| composition | value [fraction of c], measured |
|---|---|
| TiSe2 (P-3m1, 110 K): Fractional height z of Se above the Ti plane (site 2d, Ti at z = 0) in 1T-TiSe2 under 3.12 GPa of hydrostatic pressure at 110 K, up from 0.25514 at 0 GPa and 300 K | 0.2671 |